Take the band gap of Tl₂SiSe₃ to be about 2.1 eV. Tl₄Sn₅S₁₂'s band gap is 1.51 eV. TlPbI₃ is a semiconductor whose band gap is 2.3 eV. Tl₃PS₄ is a semiconductor whose band gap is 2.2 eV. The valence and conduction bands of Tl₂TeBr₆ are separated by 2.06 eV. It takes about 2.14 eV to lift an electron across the band gap of TlSn₂I₅. How wide is the band gap in Tl₂In₂SeS₃? It's 2.19 eV. How wide is the band gap in Cs₂AgTlCl₆? It's 1.96 eV. Tl₅Te₃ is a metal ($E_g$ = 0 eV). TlBiP₂Se₆ ($E_g$ = 1.23 eV) is a semiconductor.